The band gap of Fe3Si is 0 eV, as it is metallic.

How wide is the band gap in FeVO4? It's around 2.1 eV.

CuFeS2 is characterized by a band gap of 0.53 eV.

Fe2Mo3O8 is characterized by a band gap of about 1.0 eV.